What is the band gap of SrOs₄As₁₂? It has none, as it is a metal.

SrCuSF has a band gap of 3.1 eV.

What is the band gap of Sr₃GeOS₄? It is 4.1 eV.

Sr₂CdGe₂OS₆ is a wide-gap material whose band gap is 3.13 eV.